Some typical values of the band gap are 0.24 eV for TiSiRu₂, 0.4 eV for CrSiTe₃, 0.9 eV for Ca₂Si, 0.35 eV for CrSi₂, 1.08 eV for Ru₂Si₃ (orthorhombic), 0.15 eV for ReSi1.75, 0 eV for Ir₄Lu₅Si₁₀, 0 eV for URu₂Si₂, 0 eV for Ir₂Si₂Th and 0 eV for LaPt₂Si₂.